Some typical values of the bandgap are 3.65 eV for Cs2NaYI6, 4.2 eV for CsIO3, 2.13 eV for HgI2 (tetragonal) and 4.02 eV for KIO3.